Energy gap
- MnCd4Te5: 1.72 eV
- ZnSe0.5Te0.5: 2.3 eV
- PbTe0.45Se0.35S0.2: 0.34 eV
- neodymium ditelluride (NdTe2): 0.48 eV